Experimental results

compound	value (measured) [degrees]
ZnO (P63mc, nanostructure): Position 2-theta of the wurtzite (101) X-ray reflection (Cu K-alpha) of ZnO with a nominal 1 wt% Hf, against 36.19 degrees for undoped ZnO; a lower angle means a wider plane spacing	36.12
Mo3S4 (R-3): Rhombohedral cell angle (the value itself, not a change) of Mo6S4.4Se3.6, which is Mo6S8 with 45% of its S replaced by Se; R-3 in rhombohedral axes, edge 6.521 A	91.92
Te2Mo (P21/m, 300 K): Monoclinic angle beta (the angle itself, not a change) of 1T' MoTe2 with 9% of the Mo replaced by W, at 300 K	93.795
SiO2 (P43212): Size of the additional tilt of the SiO4 tetrahedra of alpha-cristobalite about their twofold <110> axes when hydrostatic pressure is raised from ambient to 1.05 GPa	4.5
NiO (Fm-3m): Increase of the pseudocubic cell angle above 90° caused by type-II antiferromagnetic order (contraction along a cube body diagonal), extrapolated to 0 K; it is zero at the Néel temperature	0.075
PbS (Fm-3m, nanostructure): Primitive-cell rhombohedral angle of R3m-distorted PbS in 6.7 nm oleate-capped quantum dots (60 degrees in rocksalt; a smaller angle means stretching along [111]; this distortion is close to the detection limit)	59.6
ZrCu (Pm-3m): Monoclinic angle beta at room temperature of the Cm martensite formed from CsCl-type CuZr (the corresponding angle is 90 degrees in the cubic parent)	105.58
NaMnF4 (P21/c, powder, 4 K): Monoclinic angle beta (P21/c) in the antiferromagnetic state at 4 K, against 108.62(1)° in the paramagnetic state at 70 K; the difference includes the ordinary effect of cooling	108.67
NaNbO3 (R3c, powder, 100 K): Antiphase tilt angle of the NbO6 octahedra about the threefold axis in R3c NaNbO3 with 5% of the Na replaced by K, at 100 K (the angle itself, not a change)	12.19
LaNiO3 (R-3c, powder, 300 K): Average (Ni,Co)-O-(Ni,Co) bond angle at room temperature with 50% of the Ni replaced by Co, down from 165.70 degrees in undoped LaNiO3	163.55
K2SnCl6 (P4/mnc, P21/n setting): Measured angle beta of the monoclinic phase (No. 14) in the P21/n setting (90 degrees in P4/mnc), stable below 255 K; temperature of measurement not stated	90.13
LaScO3 (Pnma, powder, 295 K): ScO6 octahedral tilt angle, (180° - mean Sc-O-Sc angle)/2, with 60% of the La replaced by Y (up from 15.5° in LaScO3)	18.5
CuSeO3 (Pnma): In-plane Cu-O-Cu bond angle (+/- 0.5 degrees) at which the magnetic coupling crosses from ferromagnetic to antiferromagnetic as Te progressively replaces Se in perovskite Se1-xTexCuO3	127
SiO2 (P41212): Size of the additional tilt of the SiO4 tetrahedra of alpha-cristobalite about the twofold <110> axis through Si when hydrostatic pressure rises from ambient to 1.05 GPa at room temperature	4.5